{"formula": "Cr (Im-3m): Enthalpy of solution of interstitial N in solid bcc Cr from nitrogen gas, 1/2 N2(gas) = N(dissolved), per mole of N atoms (positive means endothermic)", "source": "lab-measured", "value [cal/mol]": 5000}
{"formula": "TaC (Fm-3m): Activation energy for carbon diffusion in cubic TaC containing carbon vacancies, averaged over 46 to 49.5 at.% C at 1700-2700 C: a positive barrier of 85,000 +/- 3000 cal/mol (about 3.7 eV). It is a diffusion barrier, not a vacancy formation energy", "source": "lab-measured", "value [cal/mol]": 85000}
{"formula": "VO2 (C2/m, nanostructure, 338.15 K): Latent heat absorbed per mole of VO2 when the M2 phase (C2/m; not VO2(B)) turns into rutile at 65 °C. The M1 phase (P21/c) absorbs 1020 cal/mol on turning into rutile, so M1 lies lower in enthalpy than M2 by the difference between the two", "source": "lab-measured", "value [cal/mol]": 710}